formula & method & value [Nb atoms per Ce3+ ion] \\
\hline
CeO2 (Fm-3m, polycrystal): Number of Nb dopant atoms per magnetic Ce3+ (4f1) ion created in air-sintered Ce1-xNbxO2, from magnetic measurements. The Ce3+ content rises linearly with Nb at about one Ce3+ for every two Nb, up to the solubility limit x = 0.03 & experiment & 2 \\